Experimental results

Q: What static permittivity has been measured for LiNbO3 (R3c, in the basal plane)?
A: 44.